| Compound | Gap (eV) |
|---|---|
| Ba₂MgMoO₆ | 2.7 |
| LiBaF₃ | 9.8 |
| BaNbO(IO₃)₅ | 3.64 |
| BaSr₂Sc₂Cu₂S₂O₅ | 3.21 |